Table 1. Band gap of some solids
Material	Eg (eV)
Mn₃Ge	0
Li0.95Zn0.05Ge1.95Ga0.05N3	3.81
CuAlGeSe₄	2.25
ZrGeTe₄	0.5